Hg₃Te₂Cl₂'s band gap is 2.63 eV.

$E_g$(HgCr₂Se₄) = 0.84 eV.